Ca2CdAs2
Band gap: 1.0 eV

Ca2SnS4
Band gap: 2.32 eV

CaSiN2 (orthorhombic)
Band gap: 4.16 eV

Pb3Ca
Band gap: 0 eV

CaPd2As2
Band gap: 0 eV

calcia (CaO)
Band gap: 7.0 eV